Table 9. Band-gap energy of some solids
Material	Eg (eV)
NpPt3	0
Pt3Te4	0
YPtSb	0.16
V3Pt	0
PtSn4	0
CePtAl3	0